How wide is the band gap in La2O3? It's around 6.0 eV. LaCo9Si4 has a band gap of 0 eV. It is a metal. LaSi10 is metallic, so its band gap is 0 eV. Take the band gap of ZnLa2Se4 to be 1.86 eV. La5As2S9Cl3 ($E_g$ = 2.87 eV) is a semiconductor. La3Sb4Au3 is a narrow-gap material. Its band gap is around 0.15 eV. What is the band gap of LaFePO? It has none, as it is a metal. LaNiAl has a band gap of 0 eV. It is a metal. The band gap of LaIr2Si2 is 0 eV, as it is metallic. LaNi2P2 is metallic, so its band gap is 0 eV.